Band gap
- lithium metaniobate (LiNbO3): 4.0 eV
- cesium oxide (Cs2O): 2.0 eV
- Ba3LaNb3O12: 4.07 eV
- GeO2 (rutile): 4.68 eV
- BTO (BaTiO3): 3.22 eV
- Bi3Re3O11: 0 eV
- TbV2BiO8: 2.62 eV
- divanadium pentoxide (V2O5): 2.24 eV
- lutetium disilicate (Lu2Si2O7): 7.15 eV
- K0.3MoO3: 0.15 eV